Experimental results

compound	unit cell (experimental)
V4FeCoO8 (Fd-3m, 280 K)	a = 8.451 Å
Ba5V3ClO12 (P63/m, 298 K)	a = 10.556 Å, c = 7.758 Å, 17.83 Å³ per atom
Ge3N4 (P31c, powder)	a = 8.202 Å, c = 5.941 Å
LiMnTiF6 (P321)	a = 8.753 Å
CaMg5Sb4 (P-3m1)	a = 4.603 Å
C6H3ONCl4 (P-1, 100 K)	15.22 Å³ per atom
Sm2Ti2O7 (Fd-3m, powder, cubic pyrochlore, 300 K)	a = 10.242 Å
H7C3SN2 (P-1, 123 K)	10.35 Å³ per atom
FeH12C4Cl2O4 (P21/c, 100 K)	10.00 Å³ per atom
Rh0.978Ru0.026Pt0.006Ni0.006As (Pnma)	a = 5.7 Å, b = 3.59 Å, c = 6 Å
BPO4 (I-4, powder, tetragonal, ordered low-cristobalite superstructure)	a = 4.341 Å, c = 6.637 Å
H7CSN3O4 (P21/c)	9.35 Å³ per atom
PRh2 (Fm-3m)	a = 5.505 Å, 13.90 Å³ per atom
Y0.5Yb0.5PO4 (I41/amd, 293 K)	a = 6.846 Å, c = 5.993 Å
C18H20CuN2O4 (P-1, 100 K)	9.03 Å³ per atom
Na3AlF6 (P21/c)	11.75 Å³ per atom
LaCo1.98As2 (I4/mmm, 295 K)	a = 4.044 Å, c = 10.52 Å
LiUAsH8O10 (P4/n)	a = 7.097 Å, c = 9.19 Å, 11.02 Å³ per atom
RbZn4B3O9 (P2/c)	12.80 Å³ per atom
Ni0.6Cu0.4Co2S4 (Fd-3m, nanostructure)	a = 9.414 Å
YEr(FeO3)2 (Pnma, 295 K)	c = 5.276 Å
AsS (P21/c, 293 K)	24.92 Å³ per atom
KAs (P212121, 293 K)	a = 6.425 Å, b = 6.681 Å, c = 11.602 Å, 31.13 Å³ per atom
Na2H3C3N3O4 (P-1)	a = 3.517 Å, b = 7.83 Å, c = 11.397 Å